AgAlSnSe4
Band gap: 1.85 eV

Al4SiC4
Band gap: 2.5 eV

Ca3Al2Ge3O12
Band gap: 6.0 eV

CASN
Band gap: 4.91 eV

cerium trialuminide (CeAl3)
Band gap: 0 eV

Al0.4Ga0.6Sb
Band gap: 1.16 eV